[lab-measured] KCN (Pmmn, film, 1 layer, (001) face): Antiferroelectric ordering temperature (approximate) of the CN- dipoles in a one-monolayer KCN(001) film on KBr(001): the layer is (1x1) above it and (2x1), with inferred antiferroelectric order, below it: value = 95 K
[lab-measured] VTe2 (P-3m1, film, 10 layers): Upper of two possible charge-density-wave transition temperatures in a VTe2 film about ten layers thick, seen as a resistance anomaly (period of the order unknown): value = 240 K
[lab-measured] SrFeO3 (Pm-3m): Transition temperature TN3 of SrFeO3 between the quadruple-Q helimagnetic order (above) and the anisotropic double-Q helimagnetic ground state (below): value = 75 K
[lab-measured] FeSn2 (I4/mcm): Néel temperature (antiferromagnetic order) of bulk FeSn2, the thick limit against which thin films are compared: value = 378 K
[lab-measured] Zr (Im-3m): Temperature at which hcp (alpha) zirconium transforms to bcc (beta) on rapid heating (1800 to 4000 K/s) in vacuum; bcc is the stable phase above it and hcp below (estimated inaccuracy 10 K): value = 1147 K
[lab-measured] U(SiRu)2 (I4/mmm): Antiferromagnetic transition temperature of the (U,Y)Ru2Si2 solid solution with 70% of the U replaced by Y (U0.3Y0.7Ru2Si2, on the Y-rich side): value = 15.3 K
[lab-measured] Sr2FeO4 (I4/mmm, powder): Néel temperature, below which the Fe moments order antiferromagnetically, at ambient pressure: value = 60 K
[lab-measured] Fe2CoGe (F-43m, polycrystal): Ferromagnetic Curie temperature of Fe2CoGe with half of its Fe replaced by Mn (CoFeMnGe); the temperature itself, not a shift: value = 653 K
[lab-measured] BaO (Fm-3m): Critical temperature of the miscibility gap in rock-salt SrxBa1-xO, at x = 0.55, below which the solid solution unmixes into Ba-rich and Sr-rich phases (uncertainty 4 K): value = 1356 K
[lab-measured] CrF3 (R-3c): Curie-Weiss temperature of paramagnetic CrF3, fitted from about 100 K to room temperature (negative means that antiparallel alignment of the Cr spins is favoured): value = -124 K
[lab-measured] CeSi2 (I41/amd): Curie temperature (ferromagnetic order) of CeSi1.4Ge0.6, CeSi2 with 30% of its Si replaced by Ge; with 10 to 25% replaced, no order was seen down to 4.2 K: value = 4.3 K
[lab-measured] AlNi (Pm-3m): Néel temperature (antiferromagnetic order, coexisting with a ferromagnetic component) of B2 NiAl with 10% of the Al replaced by Mn, NiAl0.9Mn0.1: value = 26 K